$E_g$(cadmium osmate) = 0.08 eV. For BaO3Os, the band gap is zero. Sc6OsTe2 has no band gap: it is a metal. Osmium (Os) is a metal, with no band gap. Consider Ca2NiOsO6, which has a band gap of 0.33 eV. What is the band gap of HfOs2? It has none, as it is a metal.